| Material | Band gap (eV) |
|---|---|
| LaScO3 | 6.0 |
| La5Ge3 | 0 |